Some typical values of the band-gap energy are 2.2 eV for K3Sm(AsS4)2, 2.08 eV for AgAsS2, 0 eV for As3W2, 0.3 eV for arsenic, 0 eV for AsPd2 and 2.83 eV for La3AsS5Br2.